The band gap is 2.7 eV for Hg₃Te₂Br₂, 1.79 eV for In1.2Ga0.8HgSe4, 1.05 eV for Cd₄HgTe₅ and 1.52 eV for CuHgSCl.